UCu2Si2 is a metal, with no band gap.

Uranium arsenide (UAs) has no band gap: it is a metal.

The band gap of URh2Ge2 is 0 eV, as it is metallic.

URu2Al10 is a metal ($E_g$ = 0 eV).